The bandgap is 4.13 eV for HgSO4 and 5.06 eV for NaH4C3N3O4.